Some typical values of the bandgap are 1.95 eV for SnS1.76Se0.24, 0.93 eV for Cu₂Sn₃S₇, 0 eV for Sn₃Sb₂, 0 eV for Ce₂Sn₅, 1.05 eV for PbSnS₂, 3.96 eV for Sn(IO₃)₄, 0 eV for CoSn₃, 1.04 eV for K₂Cu₂Sn₂Se₆, 2.44 eV for Cs₂Sn₂S₆ and 3.76 eV for SrSn(PO₄)₂.